Band gap
- BiSbYO4Cl: 2.35 eV
- Y4O4Se2.83: 1.28 eV
- YRh3B: 0 eV
- YCo3B2: 0 eV